Table 1. Band gap of some solids
Material	Eg (eV)
In4SnSe4	1.6
copper indium telluride (CuInTe2)	0.95